The conduction band of Cs2SnCl2.68Br3.32 lies approximately 3.55 eV above its valence band.

Consider sodium bromide (NaBr), which has a band gap of 7.5 eV.